Measurements on HgH8C4S4N6 (Pca21, 293 K) yield a unit cell of a = 9.03 Å, b = 8.54 Å, c = 15.76 Å, 13.2 Å³ per atom.

By experiment, one obtains for Li0.78Co1.44Mn0.78O4 (Fd-3m) a unit cell of a = 8.07 Å.